Cu0.68Ag0.3InTe2
Band gap: 0.9 eV

Ba3In2Ag2Se2O5
Band gap: 1.44 eV